Experimental results

CaCO3 (Ama2) | experimental | unit cell a = 8.491 Å, b = 6.391 Å, c = 4.503 Å, 12.22 Å³ per atom
Cs2Ni(PS3)2 (P21/c) | experimental | unit cell b = 12.696 Å
Mg2.99Y0.01Sb1.5Bi0.5 (P-3m1) | experimental | unit cell a = 4.588 Å, c = 7.286 Å
NH18Si2C6AsCl2 (P-1, 173 K) | experimental | unit cell 11.81 Å³ per atom
Sc2W3O12 (Pbcn) | experimental | unit cell a = 13.33 Å, b = 9.512 Å, c = 9.596 Å, 17.89 Å³ per atom
CsMnPO3F3 (C2221, 293 K) | experimental | unit cell a = 9.699 Å, b = 11.735 Å, c = 10.018 Å, 15.84 Å³ per atom
Li6PS5Cl (F-43m, powder, cubic argyrodite) | experimental | unit cell a = 9.859 Å
Pb0.35Sn0.35In0.3Te (Fm-3m) | experimental | unit cell a = 6.359 Å
AlH11SiC3O (C2/c) | experimental | unit cell 10.78 Å³ per atom
Sr2Sn (Pnma) | experimental | unit cell a = 8.402 Å, b = 5.378 Å, c = 10.078 Å, 37.95 Å³ per atom
Gd2InGe2 (P4/mbm, 120 K) | experimental | unit cell a = 7.339 Å, c = 4.23 Å, 22.78 Å³ per atom
K0.35Na0.35Bi0.3Nb0.7Zn0.15Ti0.15O3 (Pm-3m, cubic perovskite, 300 K) | experimental | unit cell a = 3.995 Å
KAsO3 (Pbcn, 100 K) | experimental | unit cell a = 11.325 Å, b = 11.425 Å, c = 4.882 Å, 15.79 Å³ per atom
CoSb3 (Im-3, powder, skutterudite (CoAs3 type)) | experimental | unit cell a = 9.037 Å
YNbO4 (C2/c, powder) | experimental | unit cell b = 10.946 Å, c = 5.297 Å
Rb2PbCl6 (Fm-3m) | experimental | unit cell a = 10.195 Å, 29.43 Å³ per atom